Ba2As2Se5 has a bandgap of 1.45 eV.

Eg(La2Se3) = 2.3 eV.